HgIn2Se4 is a semiconductor whose bandgap is 1.45 eV.

BaScCuS3 is a semiconductor. Its bandgap is about 2.06 eV.

The bandgap in NaScTe2 amounts to approximately 1.2 eV.

ScSi is a metal (E_g = 0 eV).

For Sc3Rh, the bandgap is zero.

E_g(ScPdSb) = 0.23 eV.